What is the band gap of Ba2InO3F? It is 4.28 eV.

For Eu4O4Se3, E_g = 1.26 eV.

Bi2InTaO7 (E_g = 2.81 eV) is a semiconductor.

La2TeO6 exhibits a band gap of around 4.3 eV.

LiVCuO4 exhibits a band gap of approximately 2.15 eV.

MgMoO4 possesses a band gap of 4.97 eV.

How wide is the band gap in LaTaO2N? It's 1.9 eV.

BiOI and CuYO2 have band gaps of 1.79 and 3.5 eV, respectively.

BiOCl is a wide-gap material. Its band gap is 3.22 eV.